For TaON (P21/c), the energy gap is about 2.4 eV.

Mn4Ta2O9 is a wide-gap material whose energy gap is 3.5 eV.

How wide is the energy gap in LiTa3(Bi2O7)2? It's 3.5 eV.

Ta3Si is a metal ($E_g$ = 0 eV).

With an energy gap of approximately 3.87 eV, LaTa3O9 is a wide-gap material.

SrPtGe3 is a metallic conductor, and has no energy gap.